[measured] Al2SiO5 (Pnma): Zero-pressure axial modulus K of sillimanite's 5.77 Å chain axis (c in Pbnm, b in Pnma) under hydrostatic pressure to 8.5 GPa, from a Birch-Murnaghan fit to the cubed length (K' = 11.1); the axis shortens by the fraction 1/(3K) per GPa: value = 297 GPa
[measured] Y2O3 (Ia-3, powder): Approximate pressure at which cubic (C-type) Y2O3 starts to transform to the monoclinic (B-type) phase on compression: value = 13 GPa
[measured] LaSi2Ru3 (P6/mmm): Hydrostatic pressure above which the low-temperature charge-order superstructure, with wave vectors (1/4,0,0) and (1/6,0,0), changes from long-range to short-range, its sharp superlattice peaks giving way to diffuse scattering: value = 12.5 GPa
[measured] SeO2 (P42/mbc, powder, 295 K): Pressure above which tetragonal SeO2 (P42/mbc) lowers its symmetry to orthorhombic Pbam on compression at room temperature, reversibly and without major change of the cell dimensions or Se coordination: value = 7 GPa
[measured] Kr (Fm-3m, 295 K): Threshold pressure at which metastable hcp krypton appears in fcc krypton at room temperature, near the melting line, under dynamic compression at 0.004-13 GPa/s: value = 0.8 GPa
[measured] SmS (Fm-3m, black to golden phase): black semiconductor to golden semimetal, isostructural valence transition: value = 0.65 GPa
[measured] Ca(MgSb)2 (P-3m1, powder): Lower end of the pressure interval (14.1 to 19.1 GPa) within which trigonal CaMg2Sb2 transforms on compression to a high-pressure phase of unsolved structure: value = 14.1 GPa
[measured] Si (Fd-3m, diamond cubic, 300 K): third-order combination E2 = 2C112+C123 at zero pressure: value = -1120 GPa
[measured] Ag2Te (P21/c, powder): Pressure at which the Cmca (Cmce) phase of Ag2Te was found to be metallic, with no band gap (resistivity rises with temperature), whereas the P21/c phase is semiconducting up to 1.8 GPa; a measuring pressure, not the onset of metallisation: value = 4.1 GPa
[measured] PbClF (P4/nmm): Approximate pressure at which tetragonal PbFCl undergoes a symmetry-lowering structural transition on compression, marked by the appearance of a new Raman mode near 181 cm-1: value = 24 GPa
[measured] Ar (Fm-3m, 81.3 K): Adiabatic elastic constant c11 of argon in the hcp structure (instead of fcc), stabilised by 6.5% O2, at 81.3 K: value = 2.9 GPa
[measured] ReB2 (P63/mmc, powder, 298 K): Resistance of the cell volume to hydrostatic pressure, -V dP/dV at zero pressure (isothermal bulk modulus), from a Birch-Murnaghan fit of volumes over 0 to 41.8 GPa at 25 degC with its pressure derivative fixed at 4: value = 361 GPa
[measured] FePd3 (Pm-3m): Zero-pressure bulk modulus B0 (positive: volume falls with pressure) from a Rydberg-Vinet fit, with B' fixed at 4, to the cell volume under hydrostatic pressure from 0 to 15 GPa near room temperature; V0 = 57.2513 A^3, and no volume collapse or structural change was seen: value = 187.96 GPa
[measured] GaN (P63mc): Measured pressure at which GaN transforms from the wurtzite to the rock-salt structure on compression: value = 52.2 GPa
[measured] Zn(GaSe2)2 (I-4): Approximate pressure at which the direct band gap of defect-chalcopyrite ZnGa2Se4 is greatest under hydrostatic compression (not shear): the gap widens up to this pressure and narrows above it: value = 10 GPa
[measured] SnO2 (P42/mnm, powder): Pressure at which rutile SnO2 changes on compression to the CaCl2-type (Pnnm) structure, a second-order transition, under hydrostatic conditions: value = 11.8 GPa
[measured] In2S3 (I41/amd, powder, tetragonal defect spinel): beta to alpha, onset on compression: value = 4.9 GPa
[measured] CdAl2S4 (I-4): Zero-pressure bulk modulus B0 from an equation-of-state fit of cell volume against pressure in the defect chalcopyrite phase (B0' = 4.0): value = 44.6 GPa
[measured] KCaPO4 (P-3m1, powder, trigonal low-pressure phase): onset of P-3m1 to Pnma transition on compression: value = 5.6 GPa
[measured] CaTe (Fm-3m): Pressure at which rock-salt CaTe, on static compression, first transforms to an intermediate state (possibly a mixture of NaCl-type and MnP-type phases); reversible with small hysteresis: value = 25 GPa
[measured] CH4N2O (P-421m, powder): Hydrostatic pressure at which tetragonal urea (phase I, P-42_1m) transforms on compression to orthorhombic phase III (P2_12_12_1), at room temperature: value = 0.48 GPa
[measured] GeTe (R3m, 300 K): Pressure above which the E and A1 Raman modes of rhombohedral GeTe disappear, after softening and broadening under quasi-hydrostatic compression at 300 K; ascribed to the transition to the cubic phase: value = 4 GPa
[measured] TiSe2 (P-3m1, 1T, 0 K): CDW suppressed to zero temperature: value = 5 GPa
[measured] TlBiS2 (R-3m, 295 K): Approximate hydrostatic pressure at which the A1g Raman frequency of rhombohedral TlBiS2 changes its slope against pressure at room temperature; the A1g and Eg frequencies both rise monotonically on compression up to about 4 GPa: value = 1.8 GPa